Laboratory data

NdLaI4 (C2/c) | measured | unit cell b = 14.804 Å
CeSb (Fm-3m) | measured | unit cell a = 6.408 Å
Nb2As0.1S0.9C (P63/mmc, 293 K) | measured | unit cell a = 3.295 Å, c = 11.563 Å
In0.95Ni0.05TaO3.975 (P2/c) | measured | unit cell c = 5.157 Å
YbPdMg (Pnma) | measured | unit cell c = 8.505 Å
HfV2 (Fd-3m) | measured | unit cell a = 7.35 Å, 16.54 Å³ per atom
YbNi2B2C (I4/mmm, powder) | measured | unit cell c = 10.607 Å
C7H11NO3S (Cc, 150 K) | measured | unit cell 8.60 Å³ per atom